Values from experiment

CeRhIn4.8Sn0.2 (P4/mmm, tetragonal HoCoGa5-type, for Ce) | lab-measured | ordered moment 0.59 μB
Ba2Cu3(ClO2)2 (I4/mmm, the larger of two copper sites' nearly equal moments, at 5 K, by neutron diffraction, on a powder, for Cu) | lab-measured | ordered moment 0.61 μB
LiCoPO4 (Pnma, at a low temperature, by neutron diffraction, on a single crystal, for Co) | lab-measured | ordered moment 3.54 μB
Sr2InOsO6 (P21/c, powder, for Os) | lab-measured | ordered moment 1.77 μB
BaNd2ZnS5 (I4/mcm, give or take 0.1, at a low temperature, by neutron diffraction, on a single crystal, for Nd) | lab-measured | ordered moment 2.6 μB
EuCu2Ge2 (I4/mmm, polycrystal, for Eu, 5 K) | lab-measured | ordered moment 6.7 μB
Mn(SbO2)2 (P42/mbc, at 5 K, by neutron diffraction, on a powder, for Mn) | lab-measured | ordered moment 4.32 μB
LuFe4Ge2 (Pnnm, powder, orthorhombic low-temperature phase, for Fe) | lab-measured | ordered moment 0.44 μB
ErTiSi (P4/nmm, give or take 0.5, at 2 K, by neutron diffraction, on a powder, for Er) | lab-measured | ordered moment 8.4 μB
HoAuIn (P-62m, powder, for Ho, 1.5 K) | lab-measured | ordered moment 6 μB
Sr3ZnIrO6 (R-3c, powder, rhombohedral A3BB'O6 chain structure, for Ir, 1.5 K) | lab-measured | ordered moment 0.87 μB
CuBr2 (C2/m, powder, for Cu, 1.8 K) | lab-measured | ordered moment 0.39 μB
UAl3Ni2 (P6/mmm, in a longitudinal spin-density wave, at 1.8 K, by neutron diffraction, on a single crystal, for U) | lab-measured | ordered moment 0.24 μB
YbPd2Sn (Fm-3m, powder, for Yb, 0.03 K) | lab-measured | ordered moment 1.4 μB
TbGa5Co (P4/mmm, at 1.5 K, by neutron diffraction, on a powder, for Tb) | lab-measured | ordered moment 8.92 μB
Co0.756Mn0.244 (Fm-3m, for Mn) | lab-measured | ordered moment -0.11 μB
CuCr2O4 (Fddd, powder, for Cu, 11 K) | lab-measured | ordered moment 0.87 μB
YTiO3 (Pnma, the component along the 7.6 Å axis, at 2 K, by neutron diffraction, on a powder, for Ti) | lab-measured | ordered moment 0.753 μB
ZrMn6Sn5.5In0.5 (P6/mmm, for Mn, 2 K) | lab-measured | ordered moment 2.24 μB
Gd(CoB)2 (I4/mmm, powder, for Gd, 6 K) | lab-measured | ordered moment 6.8 μB
Nd2Ir2O7 (Fd-3m, powder, pyrochlore, for Nd) | lab-measured | ordered moment 2.4 μB
DySbTe (P4/nmm, powder, ZrSiS/PbFCl type, for Dy, 1.8 K) | lab-measured | ordered moment 7.6 μB
Bi4Fe5O13F (P42/mbc, powder, tetragonal Cairo pentagonal, phase I, for Fe, 1.5 K) | lab-measured | ordered moment 3.92 μB
SrMn2As2 (P-3m1, trigonal CaAl2Si2-type, for Mn) | lab-measured | ordered moment 3.6 μB